CdAs2O6 (P-31m, 293 K) | experimental | unit cell a = 4.83 Å, c = 4.87 Å, 10.9 Å³ per atom
Ce2B5H9C4O15 (Cc, 293 K) | experimental | unit cell 9.9 Å³ per atom